Band-gap energy
- calcium orthovanadate: 3.55 eV
- CsCa2Nb3O10: 3.65 eV
- calcium metal: 0 eV
- CaNi3: 0 eV